KSbP2S6 has a wider forbidden gap (2.9 eV) than Ba2Mn2Sb2O (0.59 eV).